Some typical values of the energy gap are 2.24 eV for GaS0.37Se0.63 and 0.48 eV for In0.93Ga0.07As.